CuAgZnSnS4 is a semiconductor with a band gap of 1.4 eV. C10H4N4S4 (Eg = 2.61 eV) is a semiconductor. How wide is the band gap in Al2Ag2Bi2S3Cl8? It's 2.2 eV. IrS2 has a 0.9 eV band gap.